MnNb₃S₆ is a metal, with no gap.

What is the gap of Mn₁₅Si₂₆? It is approximately 0.7 eV.

MnCd₄Te₅ ($E_g$ = 1.72 eV) is a semiconductor.

MnBi has no gap: it is a metal.